The forbidden gap in Zn₄In₂S₇ amounts to 2.79 eV. Rh₂S₃ is characterized by a forbidden gap of 0.8 eV. With a forbidden gap of approximately 2.41 eV, HgGaInS₄ is a semiconductor. SrS is known to have a forbidden gap of 4.1 eV. For PbTe0.6Se0.35S0.05, $E_g$ = 0.31 eV. Na₂Ga₂GeS₆ possesses a forbidden gap of about 3.29 eV.